TmAgGe (P-62m) | lab-measured | unit cell a = 7.056 Å, c = 4.145 Å
H2C2O (P-1, 118 K) | lab-measured | unit cell 10.39 Å³ per atom